For UAgCu4, the band gap is zero. What is the band gap of UPb3? It has none, as it is a metal.